The conduction band of Na6ZnSe4 lies 3.0 eV above its valence band.

CaMgZnN2 has a 2.45 eV band gap.

The band gap is 2.5 eV in ZnYb2S4, against 0.93 eV in Zn3As2.

Another example is Cu1.95Zn1.1Sn0.96Se4, with a band gap of 1.01 eV.

ZnLa2Se4 is known to have a band gap of around 1.86 eV.